Laboratory data

- Tb3CoGaS7 (P63, powder): unit cell (experimental) a = 9.584 Å
- NaTiSi2O6 (P-1, 110 K): unit cell (experimental) 10.88 Å³ per atom
- Yb2Ir2O7 (Fd-3m, powder, pyrochlore, 1.5 K): unit cell (experimental) a = 10.104 Å
- CoCuH20C6O16 (P-1, 293 K): unit cell (experimental) 8.63 Å³ per atom
- NaCl (Fm-3m): unit cell (experimental) a = 5.641 Å, 22.43 Å³ per atom
- CeSi (Pnma, powder, 295 K): unit cell (experimental) a = 8.301 Å, b = 3.966 Å, c = 5.965 Å
- Cu2O (Pn-3m, 295 K): unit cell (experimental) a = 4.269 Å
- Li3InCl6 (C2/m, powder, monoclinic layered, ccp chloride lattice, 300 K): unit cell (experimental) a = 6.404 Å, c = 6.38 Å
- SiBr3 (C2/m, 173 K): unit cell (experimental) 33.76 Å³ per atom
- C10H16N2O3S4 (C2/c, 3-layer polytype, 300 K): unit cell (experimental) a = 25.564 Å, b = 4.141 Å, c = 15 Å
- H4C6BrClO (I41/a, 296 K): unit cell (experimental) a = 26.65 Å, c = 3.965 Å, 13.54 Å³ per atom
- LiVCuO4 (Imma): unit cell (experimental) a = 5.662 Å, b = 5.809 Å, c = 8.758 Å, 10.29 Å³ per atom